Band gap
- Eu2ZnGe2S6O: 2.35 eV
- Sr2ZnCu2(SO)2: 2.7 eV
- SrSn0.8Al0.2O3: 4.0 eV
- BiFeWO6: 2.35 eV
- yttrium sesquioxide: 5.6 eV
- Gd4Ti(SeO)4: 0.38 eV